HgSO₄ is known to have a band gap of around 4.13 eV.

Cu₃HoS₃ has a band gap of 1.65 eV.

It takes 1.52 eV to lift an electron across the band gap of CuHgSCl.

HfS0.51Se1.49 is characterized by a band gap of 1.35 eV.

The accepted value for the band gap of CuGaS1.5Se0.5 is 2.29 eV.

Cu₃TaS₄ is known to have a band gap of about 2.75 eV.